Band gap
- AgNbO3: 2.8 eV
- Cu2OSeO3: 2.5 eV
- Cu6Si6O18: 3.52 eV
- Ti0.95Sb0.05O2: 3.1 eV
- LaCrO3: 3.21 eV
- Pb2.2Sn0.8O4: 2.5 eV